Band gap
- AgAlGeSe4: 2.02 eV
- CsAgPSe3: 2.55 eV
- AgSbO3 (ilmenite): 2.4 eV
- Ag2SnTe3: 0.08 eV
- AgAlTe2: 2.27 eV
- AgBi3S5: 0.6 eV